Band gap
- Cu2HgSnS4: 0.9 eV
- KThCuS3: 2.95 eV
- Cu2ZnSnS0.92Se3.08: 1.19 eV
- CuCr2S4: 0 eV